Co(SiP)3 has a band gap of around 1.46 eV. The band gap in lithium cobalt(II) phosphate (LiCoPO4) amounts to around 4.6 eV.